{"formula": "AlHO2 (Pmn21, 295 K): Volume of the cell of two formula units at 7.85 GPa, down from 56.406 A^3 at ambient pressure", "source": "measured", "value [A^3]": 53.78}
{"formula": "As2O3 (P21/c): Unit-cell volume (four formula units) with half the As replaced by Sb in an ordered way (AsSbO3, x = 0.5); it is about 3.1% larger than the 314.83 A^3 of pure claudetite As2O3", "source": "measured", "value [A^3]": 324.44}
{"formula": "C22H14 (P-1, powder): Unit-cell volume (two molecules) of pentacene at 0.88 GPa hydrostatic pressure, down from 690.13 A^3 at ambient pressure", "source": "measured", "value [A^3]": 650.05}
{"formula": "TiO2 (I41/amd): Unit cell volume of rutile TiO2 (2 formula units), against 136.30 A^3 for anatase (4 formula units); the change from anatase to rutile shrinks the volume per formula unit by 8.4%", "source": "measured", "value [A^3]": 62.42}